HgBi2S4 has a wider gap (1.41 eV) than Bi2Te1.5S1.5 (0.2 eV). It takes approximately 0.27 eV to lift an electron across the gap of Bi2Se3. It takes around 1.91 eV to lift an electron across the gap of C8H22N2OBi2I8.